The band gap in KBiFe₂O₅ amounts to 1.6 eV. The band gap of CaFe₄Sb₁₂ is 0 eV, as it is metallic. With a band gap of about 2.12 eV, iron orthotitanate is a semiconductor. What is the band gap of Fe₃Si₅Y₂? It has none, as it is a metal. FeBe₂ is metallic, so its band gap is 0 eV. CsFe₂As₂ has a band gap of 0 eV. It is a metal. Zr₂Fe is metallic, so its band gap is 0 eV. NaSn0.5Fe0.5S2 has a band gap of 1.5 eV. Cuprous ferrite and Na₂FeH₄C₅(N₂O)₃ have band gaps of 1.5 and 2.45 eV, respectively.